GdRh₃B is a metallic conductor, and has no band gap. What is the band gap of Sr₃B₆Rh₈? It has none, as it is a metal. La₃Rh₄Pb₁₃ is a metallic conductor, and has no band gap. Pb₂Rh has no band gap: it is a metal. CuRh₂Se₄ is metallic, so its band gap is 0 eV. CeRhSi₃ is a metal ($E_g$ = 0 eV). For PuRh₃, the band gap is zero. Rhodium monophosphide is a metal ($E_g$ = 0 eV). It takes 1.8 eV to lift an electron across the band gap of NaRhO₂. CeRhSn₂ has no band gap: it is a metal.